Table 4. Band gap of some solids
Material	$E_g$ (eV)
C16H24Br2Cl2CuN2	2.09
SbSBr	2.22
CdBr2	4.5
Cs2SnI3Br3	1.43